What is the band gap of Lu2CoGa8? It has none, as it is a metal.

Lu0.5Tm0.5VO4 has a band gap of approximately 3.66 eV.

LuVO4 is characterized by a band gap of around 3.8 eV.

LuPO4 possesses a band gap of about 8.27 eV.